Bandgap
- Te: 0.33 eV
- Mo₆Te₈: 0 eV
- GaSe0.32Te0.68: 1.77 eV
- SnTe: 0.18 eV